Reported measurements

[measured] WS2 (P63/mmc, nanostructure, 10 nm): Spacing of the (100) lattice planes in WS2 nanosheets with Er on about 6% of metal sites (EDS), read from a TEM image to two digits. It is the spacing itself, not a change: the X-ray (002) and (100) peaks showed no evident shift from undoped WS2: value = 0.27 nm
[measured] ZrCu (Pm-3m): Lattice constant c at room temperature of the monoclinic P21/m (B19') martensite (4-atom cell, unique axis b) formed from CsCl-type CuZr (a = 0.3262 nm): value = 0.52495 nm
[measured] MnF2 (P42/mnm): Peak wavelength of the emission band above 40 K in MnF2 containing oxygen impurity (an absolute position, not a shift); the same in five samples of different oxygen content (amounts not stated in the abstract): value = 605 nm
[measured] CaGa4O7 (C2/c, powder): Peak wavelength of the blue sub-gap photoluminescence of the CaGa4O7 host at room temperature under 254 nm excitation. The authors attribute it mainly to oxygen-vacancy levels near mid-gap, on the basis of their calculations. The vacancy site is not identified, and Ga vacancies, interstitials and trace Cu may also contribute: value = 474 nm
[measured] CaF2 (Fm-3m): Peak wavelength of the optical absorption band that the F centre (a fluorine vacancy holding one electron) adds inside the band gap; a transition of the defect, not the host gap: value = 378 nm
[measured] CrSb (P63/mmc, film): Greatest thickness (3 monolayers) to which CrSb could be grown directly on GaAs in the metastable zinc-blende structure instead of the NiAs type: value = 1 nm
[measured] ZnTe (F-43m, film): Approximate cubic lattice constant shared by undoped and Sb-doped ZnTe films (up to about 13 at% Sb); X-ray diffraction showed no noticeable change on adding Sb: value = 0.613 nm
[measured] CuI (F-43m, film): Peak wavelength of the broad red emission assigned to an electron falling from the I vacancy deep donor level to the valence band maximum; it grows on vacuum annealing and almost vanishes on iodine annealing: value = 715 nm
[measured] CaF2 (Fm-3m, 9.5 K): Wavelength of the emission from the lowest 4f6 5d level to the 4f7 ground state of Gd3+ on a Ca site in CaF2 with 0.1 mol% Gd, at 9.5 K (its zero-phonon line is at 77,760 cm-1); a transition of the dopant, not the host's band gap: value = 129 nm
[measured] NaF (Fm-3m): Wavelength of the middle one of three ultraviolet absorption peaks that Ag+ impurity ions add inside the band gap of NaF: value = 213 nm
[measured] LiNbO3 (R3c): Wavelength of the UV absorption edge (where absorption reaches 20 cm-1) of near-stoichiometric LiNbO3 with no Ta: value = 303.5 nm
[measured] SrTiO3 (Pm-3m, powder): Wavelength at the centre of the broad sub-gap absorption band that appears when a nominal 5% of the Ti in SrTiO3 is replaced by Cu, ascribed mainly to the d-d transition of octahedral Cu2+ (approximate): value = 750 nm
[measured] ScVO4 (I41/amd, powder): Approximate wavelength at which the long-wavelength tail of the photoluminescence excitation band ends in ScVO4 with 2% of the Sc replaced by Bi, at room temperature. Bi extends the band to longer wavelengths than in undoped ScVO4 through the Bi3+ 1S0-3P1 transition, so this is a dopant absorption onset and not the host band gap: value = 430 nm
[measured] KCl (Fm-3m): Wavelength of the Tl+ absorption band (A band) that appears inside the band gap of KCl when a small fraction of K is replaced by Tl: value = 247 nm
[measured] MgTiO3 (R-3, powder): Peak wavelength of the 4A2 to 4T2 excitation band of the Cr3+ dopant (its lowest spin-allowed internal d-d absorption, not the band gap) in MgTiO3 with 0.001 Cr per formula unit: value = 700 nm
[measured] LiNbO3 (R3c): Wavelength of the extra ultraviolet absorption peak measured in Mo-doped LiNbO3, on the long-wavelength side of the host absorption edge; assigned to transitions from the valence band to the level of Mo6+ on the Nb site (a peak position, not a shift; Mo amount not stated): value = 337 nm